Cu2ZnSiS4 is a wide-gap material with a band gap of about 3.04 eV. The conduction band of CuInSnSe4 lies 0.71 eV above its valence band. How wide is the band gap in CuSbPbS1.5Se1.5? It's approximately 1.06 eV. How wide is the band gap in Ag3CuS2? It's 1.05 eV.